## FeCuS2 (I-42d)
Measured results
unit cell: a = 5.29 Å, c = 10.42 Å, 18.2 Å³ per atom

## C7H3MnO3 (P-1, 150 K)
Measured results
unit cell: 12.1 Å³ per atom